Take the forbidden gap of DyNiSb to be approximately 0.13 eV.

Ce₄Sb₃ is a metal (Eg = 0 eV).

What is the forbidden gap of Zn₂In₂S₅? It is around 2.62 eV.

What is the forbidden gap of LaBS₃? It is about 3.18 eV.

Cs₂Ag₂SnS₄ (Eg = 2.72 eV) is a semiconductor.

For SnMo₆S₆Se₂, the forbidden gap is zero.